ZnSiP2 has a 2.1 eV band gap. LiFeP2O7 is a semiconductor with a band gap of 2.58 eV.